BiTeCl
Energy gap: 0.7 eV

Pb₂NbO₂(SeO₃)₂Cl
Energy gap: 3.67 eV

Gd₂CCl₂
Energy gap: 0.39 eV

Nb₃Se₅Cl₇
Energy gap: 1.49 eV